Table 8. Gap of some solids
Material	E_g (eV)
LiMgP	2.43
AgHgPS4	2.63
TlSbP2Se6	1.68
TlDyP2Se6	2.03